Consider Er₂S₃, which has a band gap of 2.58 eV.

With a band gap of around 3.54 eV, SrEr₂S₄ is a wide-gap material.

Eg(ErCrO₃) = 3.28 eV.

LaErS₃ is known to have a band gap of about 1.6 eV.

The band gap of Er is 0 eV, as it is metallic.

The band gap of Dy is 0 eV, as it is metallic.